How wide is the energy gap in CsAgSe4? It's around 1.63 eV.

How wide is the energy gap in CsGeI3? It's around 1.6 eV.